Table 9. Bandgap of some solids
Material	Eg (eV)
potassium calcium fluoride	10.86
potassium pentadecaphosphide	1.8
KSnSb	0.54
K₄GeP₄S₁₂	3.0